La2Sb is a metal (E_g = 0 eV). For Sb4Cl2O5, the band gap is approximately 3.4 eV.